Cd0.2595Hg0.7405Te is a narrow-gap material whose band gap is around 0.16 eV. Eg(Pb0.9Cd0.1I2) = 2.4 eV. SrCdSiS₄ has a band gap of approximately 3.61 eV. What is the band gap of Cs₂CdSn₃Se₈? It is 2.16 eV.